Measured properties

AlN (P63mc, 295 K) was studied experimentally, and its Young's modulus equals 320 GPa. As measured, Lu2Si2O7 (C2/m, ceramic, beta (type C), 300 K) is found to have a Young's modulus of 198 GPa. TiN0.98 (Fm-3m) was studied experimentally, and its Young's modulus equals 432 GPa. Cu3Sn (Pmmn) was studied experimentally, and its Young's modulus equals 123.2 GPa. As measured, CeSn3 (Pm-3m) is found to have a Young's modulus of 69 GPa. Ti3GeC2 (P63/mmc, 300 K) was studied experimentally, and its Young's modulus equals 340 GPa. As measured, NbC (Fm-3m) is found to have a Young's modulus of 455 GPa. Nb2.8SiNi2O0.44 (Fd-3m) was studied experimentally, and its Young's modulus equals 253.3 GPa.